Take the bandgap of thulium monotelluride to be approximately 0.3 eV. The conduction band of Bi₂TeO₅ lies approximately 3.21 eV above its valence band. For K₂Cd₃Te₄, the bandgap is 2.26 eV. What is the bandgap of Co₂Ge₃Te₃? It is 0.77 eV. Disilver telluride is a narrow-gap material whose bandgap is 0.06 eV. What is the bandgap of ditellurium bromide (Te₂Br)? It is 0.6 eV. CuGaSe0.75Te1.25 is a semiconductor whose bandgap is around 1.44 eV. The conduction band of Bi0.6Sb1.4Te3 lies approximately 0.18 eV above its valence band. Indium(II) telluride (InTe) exhibits a bandgap of 0.22 eV. Palladium monotelluride (PdTe) is metallic, so its bandgap is 0 eV.